Mn₃Ge is a metal (E_g = 0 eV).

For GeIrTi, the band gap is zero.